It takes 1.68 eV to lift an electron across the bandgap of Ag2In2SiSe6.

AgMo6Se8 is a metal (E_g = 0 eV).

Ag2BaSnS4 is a semiconductor with a bandgap of around 1.88 eV.

The accepted value for the bandgap of silver metagermanate (Ag2GeO3) is 1.8 eV.

The accepted value for the bandgap of silver chromium dioxide (AgCrO2) is around 1.68 eV.

The valence and conduction bands of AgHgPS4 are separated by about 2.63 eV.

Silver niobate (AgNbO3) (E_g = 2.8 eV) is a semiconductor.

AgCd2GaSe4 has a wider bandgap (1.7 eV) than Cu0.75Ag0.2InTe2 (0.93 eV).

It takes 1.5 eV to lift an electron across the bandgap of BiAgOS.